compound	value (lab-measured) [K]
Mn5Si3 (P63/mcm, polycrystal): Néel temperature (paramagnetic to antiferromagnetic) of Mn3Fe2Si3, with 40% of Mn replaced by Fe (100 K without Fe)	134
SrO (Fm-3m): Critical (consolute) temperature of the solid-state miscibility gap of rock-salt CaxSr1-xO, at Ca fraction x = 0.53; below it the solid solution unmixes into Sr-rich and Ca-rich phases (uncertainty 3 K)	1173